The bandgap is 3.8 eV for Sr2Ni0.6Zn0.4TeO6 and 0 eV for Ta₃Pd₃Te₁₄.